Values from experiment

## HfTi (P63/mmc)
Experimental results
unit cell: a = 3.08 Å